Pb3Sb8S15 is a semiconductor with a bandgap of 1.6 eV. What is the bandgap of Nb2PdS5? It has none, as it is a metal. ZnSc2S4 is characterized by a bandgap of around 2.1 eV. With a bandgap of 0.9 eV, Cr2S3 is a semiconductor. ThPS has no bandgap: it is a metal. Take the bandgap of Li2ZnGeS4 to be approximately 4.07 eV. FeS is known to have a bandgap of around 0.1 eV. What is the bandgap of Ag2SO3? It is 3.31 eV. SrCdSiS4 exhibits a bandgap of around 3.61 eV. Cu2GeS2.4Se0.6 possesses a bandgap of about 1.57 eV.